Band gap
- EuPd2Sb2: 0 eV
- EuTe: 2.0 eV
- CsEuCl3: 2.91 eV
- EuAgSeF: 2.11 eV
- Eu3Ag2Ge2Se8: 2.0 eV
- Ca0.999Eu0.001MgSi2O6: 7.9 eV
- EuO: 1.12 eV
- EuZrS3: 1.09 eV
- EuGa2Te4: 1.1 eV
- Eu2SiO4: 2.5 eV